- CuB2O4 (I-42d): Néel temperature (experimental) 21 K
- MnH4(ClO)2 (C2/m, by nuclear magnetic resonance): Néel temperature (experimental) 6.8 K
- MnSb2O6 (P321, by neutron diffraction, on a powder): Néel temperature (experimental) 11.9 K
- NaMnO2 (C2/m): Néel temperature (experimental) 45 K
- CsVBr3 (P63/mmc, by neutron scattering): Néel temperature (experimental) 20.4 K
- Cu2SmSn2 (P4/nmm, by resistivity and magnetic measurements): Néel temperature (experimental) 8 K
- ErTiGe (P4/nmm, of the Er moments, by magnetic susceptibility, for Er): Néel temperature (experimental) 41 K
- NdSnPt (Pnma, roughly, from the heat capacity, on a single crystal): Néel temperature (experimental) 2.4 K